Experimental results

Experiment gives SrCo2As2 (I4/mmm, 300 K) a heat capacity of 120 J/(mol K).